{"formula": "Si (Fd-3m): Electron g-factor (moment = g/2 Bohr magnetons for spin 1/2) of the dilute neutral lithium donor in silicon, field parallel to the <100> axis of its g-tensor, +/-0.00015. The Li donor is interstitial, not substitutional; the larger principal value was assumed to be the parallel one", "source": "lab-measured", "value [dimensionless (g-factor)]": 1.9997}
{"formula": "Si (Fd-3m): Electron g-factor (moment = g/2 Bohr magnetons for spin 1/2) of the dilute neutral lithium donor in silicon, field perpendicular to the <100> axis of its g-tensor, +/-0.00015. The Li donor is interstitial, not substitutional; the smaller principal value was assumed to be the perpendicular one", "source": "lab-measured", "value [dimensionless (g-factor)]": 1.9991}